The band gap is 0 eV for HoBi and 3.79 eV for HoVO4.